| composition | migration barrier [eV], measured |
|---|---|
| Li4BH10N3 (I213, an activation energy of conduction, for Li) | 0.26 |